composition, source, value [eV]
"SiC (P63mc, 4-layer polytype, film): height above the valence-band top of the deep boron level (D centre, ascribed to B on a C site or to B on a Si site with a C vacancy) in 4H-SiC, at trace boron content", measured, 0.49
"WO3 (P21/c, film): Photon energy of the sub-gap optical absorption peak assigned to exciting an electron out of an oxygen-vacancy state in monoclinic WO3-x (x = 0.001-0.005): lower end of the 0.96-1.16 eV range found across the films. It is a vertical transition energy, and the oxygen site is not resolved", measured, 0.96
"LiCSN (Pnma, polycrystal): Formation enthalpy of one Schottky pair (a Li vacancy plus a vacancy of the whole SCN anion) in anhydrous LiSCN, from ionic conductivity in the dilute intrinsic regime; positive means energy is needed to form the pair; uncertainty ±0.3 eV", measured, 0.6
"GaN (F-43m, film): Room-temperature band gap of GaN in the wurtzite structure (+/-0.02 eV); zinc-blende GaN measured in the same study has 3.22 eV, so going from zinc blende to wurtzite widens the gap by 0.20 eV", measured, 3.42
"InN (F-43m, film): Bowing parameter b of the optical band gap of zincblende InxGa1-xN, from the fit Eg(x) = 1.407x^2 - 3.662x + 3.2 eV with x the In fraction (uncertainty 0.1 eV); the gap rises as Ga replaces In, and positive b means it lies b·x(1-x) below the straight line between InN and GaN", measured, 1.4
ZnAg (Pm-3m): Effective vacancy formation enthalpy in ordered beta'-AgZn (energy cost of one vacancy; Ag and Zn sites not distinguished). Lower end of the range 0.53-0.55 eV reported jointly for the beta' and zeta phases, measured, 0.53
"SrCl2 (Fm-3m): Activation energy (barrier, positive) for reorientation of the Na+ dopant–Cl- vacancy complex in SrCl2 lightly doped with Na (dilute; concentration not stated)", measured, 0.345
"AlNi (Pm-3m): Binding enthalpy between an isolated In atom on an Al site of B2 NiAl (trace In, dilute limit) and a Ni vacancy in its first neighbour shell; positive means attraction. Upper end of the measured range of 0.18 to 0.24 eV", measured, 0.24
"InAs (F-43m, surface, (001) face, zinc blende, 300 K): work function change: iodine-saturated (1x1) surface minus clean In-rich (4x2)/c(8x2) surface", measured, 0.9
"PbClF (P4/nmm): Formation enthalpy of one set of Schottky defects in PbFCl (one Pb, one F and one Cl vacancy together; positive means energy is needed), from ionic conductivity perpendicular to the c axis; uncertainty 0.48 eV", measured, 2.67
"InN (F-43m, film): Quadratic bowing parameter b of the low-temperature photoluminescence energy of zincblende InxGa1-xN over the whole range from GaN to InN (emission from 3.24 to 0.69 eV); positive b means the energy lies b·x(1-x) below the straight line between the end members", measured, 2.4
Cd(InS2)2 (Fd-3m): Cd vacancy level in CdIn2S4: literature energy of the photoluminescence band assigned to an electron falling from the conduction band to the Cd-vacancy level (optical depth below the conduction band), measured, 1.45
"TiCdO3 (Pna21, powder): Band gap of CdTiO3 in the non-polar orthorhombic perovskite (Pnma) phase; the gap itself, not a shift (the same work finds 2.9 eV for the R-3 ilmenite phase)", measured, 2.8
"CsF (Fm-3m): Stokes shift of the F centre (a fluorine vacancy holding one electron) in CsF: absorption band energy minus luminescence band energy, positive when the emission lies lower", measured, 0.45
"SiC (F-43m, 15-layer polytype): Lowest indirect exciton gap of SiC in the rhombohedral 15R polytype (R3m, 40% hexagonality), up from 2.390 eV in zinc-blende 3C-SiC; the gap itself, not the difference", measured, 2.986
"InCuTe2 (I-42d, 295 K): Band-gap bowing parameter b of CuAlxIn1-xTe2 at 295 K over x = 0 to 1, the x^2 coefficient in Eg = 0.97 + 0.59x + b x^2 eV (positive means the gap lies below the straight line between CuInTe2 and CuAlTe2)", measured, 0.5
"TiC (Fm-3m): Activation energy of carbon self-diffusion in TiC0.97 at 1723-2553 K; the crystal already holds structural C vacancies, so this reflects C vacancy migration and is not a formation energy", measured, 4.094
"EuO (Fm-3m, 295 K): Thermal activation energy of conduction at room temperature (paramagnetic) in Eu-rich EuO, ascribed to electrons freed from O-vacancy donors; it equals the donor's depth below the conduction band or half of it", measured, 0.3
"SnO2 (P42/mnm, film): Optical band gap of a Li-doped SnO2 film sprayed from a solution with 5 wt% Li/Sn (Li content of the film not measured); Li widens the gap, from 3.72 eV undoped and 3.82 eV at 4 wt%", measured, 3.87
"CdTe (F-43m): Thermal ionisation energy, measured upward from the valence band maximum, of a deep level that the authors assign to the Te-on-Cd antisite (+/- 0.005 eV; one value reported for both CdTe and CdZnTe crystals)", measured, 0.743
"Sn3O4 (P21/c, powder): Optical band gap of boron-doped Sn3O4 grown with a nominal B:Sn molar ratio of 0.3 in the precursor solution (the boron actually incorporated is not reported); doping widens the gap slightly, from 2.46 eV in the undoped powder", measured, 2.5
GaAs (F-43m): Depth of the Ti4+/Ti3+ deep donor level below the conduction band minimum in Ti-doped GaAs (Ec minus level; positive means inside the gap), measured, 1
"LiH2N (I-4, powder): Activation energy of Li-ion conduction in undoped LiNH2. The source compares it with the formation energy plus migration barrier of the negatively charged Li vacancy; it is not a formation energy alone, and the measurement does not identify the carrier or the Li site", measured, 0.94
"Ga2O3 (C2/m, 10 K): Peak photon energy of the sub-gap blue luminescence from electrons bound at a donor-like defect that the authors identify as likely the oxygen vacancy (site not resolved); the band strengthens after a reducing hydrogen plasma. An emission energy, not a change of the band gap", measured, 3.05